Laboratory data

formula, source, unit cell
"Pr2BiO2 (I4/mmm, powder)", measured, c = 13.7 Å
"Nd2SnS5 (Pbam, 293 K)", measured, "a = 7.77 Å, b = 11.22 Å, c = 3.93 Å, 21.4 Å³ per atom"
"Cs4GeP4S12 (C2/c, 293 K)", measured, 29.6 Å³ per atom
"Nb0.76Ti0.24FeSb (F-43m, 97.1% dense)", measured, a = 5.94 Å
"NpPd3 (P63/mmc, polycrystal, 295 K)", measured, "a = 5.76 Å, c = 9.54 Å"
RbSmO2 (R-3m), measured, "a = 3.6 Å, c = 19.55 Å"
CuO (C2/c), measured, 9.8 Å³ per atom
"C10H8Br2N2Zn (C2/c, 232 K)", measured, 13.2 Å³ per atom
"BH6C6O2F (P21/c, 294 K)", measured, 10.1 Å³ per atom
"LaNiC2 (Amm2, powder, orthorhombic Amm2)", measured, "a = 3.96 Å, b = 4.56 Å, c = 6.2 Å"
HfNCl0.7 (R-3m), measured, a = 3.57 Å
Ni0.908Cu0.092Al0.998 (Pm-3m), measured, a = 2.89 Å